In the laboratory, ZnS (F-43m, relative to liquid CS₂, by ³³S NMR, for S) shows an NMR chemical shift of -236.5 ppm.